The gap of SrLa4Ti4O15 is about 3.82 eV.

How wide is the gap in La3WO6Cl3? It's 3.84 eV.

La3Ga5.5Nb0.5O14 is characterized by a gap of approximately 3.95 eV.

The conduction band of SrLa2Ti3O10 lies about 3.14 eV above its valence band.

Al2La is a metal, with no gap.

The accepted value for the gap of krypton is around 11.61 eV.

KCeSiS4 has a gap of 2.68 eV.

KSmGeSe4 is a semiconductor. Its gap is about 2.2 eV.

It takes 1.67 eV to lift an electron across the gap of KSbS2.

K2EuSiSe5 is a semiconductor. Its gap is 2.0 eV.